Experimental results

Co1.1MnGa1.9 (F-43m, 5 K) | experimental | saturation moment per atom 0.175 μB